Table 6. Band gap of some solids
Material	Eg (eV)
KTaO3 (perovskite)	3.57
KV3O8	1.91
K3Li2Nb5O15	3.2
K3Ta2AsS11	2.21